Sr₃SiO is characterized by a band gap of 0.84 eV. The accepted value for the band gap of Ba0.35Sr0.65Si2 is 1.15 eV. Sr(RuO₃)₂'s band gap is 0.4 eV. What is the band gap of SrCo₂Al₉? It has none, as it is a metal.